{"formula": "Al2SiO5 (Pnnm): Mean linear compressibility of andalusite's a axis (7.80 A, Pnnm), -(1/a) da/dP, under hydrostatic pressure from 1 bar to 37 kbar (positive: contracts)", "source": "experimental", "value [1e-4 1/kbar]": 3.2}